For TlHgCl3, the bandgap is around 2.74 eV. In0.8Ga1.2HgSe4 has a wider bandgap (1.89 eV) than Hg3In2Te6 (0.72 eV). The valence and conduction bands of Cd0.2595Hg0.7405Te are separated by around 0.16 eV. What is the bandgap of HgI2 (tetragonal)? It is 2.13 eV. Tl2SnHgSe4 is a semiconductor with a bandgap of 1.26 eV. The bandgap of Hg3Zr is 0 eV, as it is metallic. The accepted value for the bandgap of mercuric bromoiodide (HgIBr) is about 2.7 eV. The bandgap in Hg0.85Mn0.15Se amounts to 0.41 eV. The bandgap of KHgSb is 0.2 eV.